Values from experiment

## GaFe (R-3m): Approximate onset temperature of magnetic ordering in rhombohedral FeGa with half of the Fe replaced by Cr (Cr0.5Fe0.5Ga); the order is assigned as ferrimagnetic from calculations only
Experimental results
value: 25 K

## Fe3Ge (P63/mmc, polycrystal): Ferromagnetic Curie temperature of hexagonal Fe3.3Ge with 3.3% of the Fe replaced by Cr, down from 628 K without Cr
Experimental results
value: 605 K

## CrGeTe3 (R-3, film, 6 layers): Ferromagnetic transition temperature of a six-layer sheet in a 0.065 T perpendicular field (it rises to 65 K in 0.3 T)
Experimental results
value: 48 K

## Fe2O3 (R-3c, film): Upper bound on the Morin (spin-reorientation) temperature of hematite with 1% Zn: it stays a canted, weakly ferromagnetic antiferromagnet with in-plane spins down to this lowest measured temperature, whereas the undoped film turns to c-axis antiferromagnetic order at about 200 K
Experimental results
value: 5 K

## Mn5Si3 (P63/mcm, polycrystal): Temperature of the lower transition, between two antiferromagnetic phases, in Mn3Fe2Si3, with 40% of Mn replaced by Fe (62 K without Fe)
Experimental results
value: 64 K

## CuGeO3 (Pmma): Spin-Peierls (chain dimerisation) transition temperature with 0.2% of the Cu replaced by Ni, down from 14.25 K in the undoped crystal
Experimental results
value: 13.8 K

## FeAs (Pnma): Antiferromagnetic (incommensurate spin-density-wave) ordering temperature TN of FeAs at ambient pressure, the zero-pressure reference of the pressure series
Experimental results
value: 70 K

## SrFeO3 (Pm-3m, polycrystal): Ferromagnetic Curie temperature (approximate) with half of the Fe in SrFeO3 replaced by Co; the undoped host is antiferromagnetic
Experimental results
value: 330 K

## NaTaGeO5 (C2/c, powder): Ordering temperature of the titanite-type structural transition (ordered P21/c below, disordered C2/c above) with all Na replaced by Li, that is the x = 1 end member LiTaGeO5
Experimental results
value: 231 K

## LuMn6Sn6 (P6/mmm): Néel temperature, to a collinear antiferromagnet of ferromagnetic Mn planes stacked up-up-down-down along c
Experimental results
value: 395 K

## AlSb (F-43m, film): Ferromagnetic Curie temperature of AlSb with 10% of the Al replaced by Fe
Experimental results
value: 40 K

## TbAl2 (Fd-3m, polycrystal): Temperature of the peak in magnetic entropy change (field changes up to 2 T), which the authors identify with the magnetic transition from coherent spin glass to paramagnet, in Tb0.40Y0.60Al2 (60% of the Tb replaced by Y); it falls as Y is added
Experimental results
value: 22 K

## Co (Fm-3m): Ferromagnetic Curie temperature of disordered fcc Co with 25 at.% of the Co replaced by Pt, down from 1388 K in pure fcc Co
Experimental results
value: 1100 K

## MnO2 (Pnma, powder): Neel temperature of MnO2 in the rutile structure (beta-MnO2), below which it has incommensurate helical (screw) antiferromagnetic order; the value for the rutile phase itself, not a difference from the Pnma phase
Experimental results
value: 92.7 K

## Ti2CuS4 (Fd-3m): Spin-glass freezing temperature of spinel CuCr0.5Ti1.5S4 (25% of the Ti in CuTi2S4 replaced by Cr)
Experimental results
value: 4 K

## HfFe6Ge6 (P6/mmm, powder): Spin-reorientation temperature of antiferromagnetic HfFe6Ge6 (not the Néel temperature): on cooling below it, a fraction of the Fe moments tilts away from the c axis
Experimental results
value: 95 K

## Pt (Fm-3m): Spin-glass freezing temperature (low-field susceptibility maximum) of disordered fcc Pt with 5.4 at.% Mn
Experimental results
value: 7 K

## YFe3 (R-3m): Compensation temperature, at which the antiparallel Gd and Fe sublattice moments cancel, of ferrimagnetic Y1-xGdxFe3 with all Y replaced by Gd (x = 1, GdFe3), as quoted from earlier work
Experimental results
value: 618 K

## Mn2AlB2 (Cmmm): Néel temperature (antiferromagnetic order) with 54% of the Mn replaced by Fe
Experimental results
value: 350 K

## EuB6 (Pm-3m): Ferromagnetic Curie temperature of EuB6 under 10 kbar of hydrostatic compression (not biaxial strain), up from about 15 K at ambient pressure
Experimental results
value: 19.5 K

## Ni (Fm-3m, polycrystal): Ferromagnetic Curie temperature of disordered fcc Ni with 55 at.% of the Ni replaced by Pt
Experimental results
value: 41.2 K

## WO3 (P4/ncc, powder): Temperature of the tricritical transition of WO3 from P4/ncc (stable below) to P4/nmm (stable above), at which the ordered antiphase rotations of the WO6 octahedra about [001] vanish
Experimental results
value: 1170 K

## MnAsRh (P-62m): Néel temperature, from the collinear antiferromagnet AF II (ferromagnetic (001) Mn planes stacked antiparallel, period 2c) to the paramagnet
Experimental results
value: 238 K

## SiO2 (P3221): Temperature of the displacive alpha-to-beta quartz transition with 24% of Si replaced by Ge (uncertainty 50 K), raised from 846 K in pure quartz
Experimental results
value: 1300 K